| Material | $E_g$ (eV) |
|---|---|
| SnWO4 (α) | 1.7 |
| pentatungsten trisilicide (W5Si3) | 0 |
| cupric tungstate | 2.3 |
| NaFe(WO4)2 | 2.3 |
| CsMg0.25W1.75O6 | 3.5 |
| CsIn0.33W1.67O6 | 3.5 |
| W3P | 0 |
| Mo0.91W0.09Te2 | 0.98 |
| La3WO6Cl3 | 3.84 |
| NaBiMo1.5W0.5O8 | 3.13 |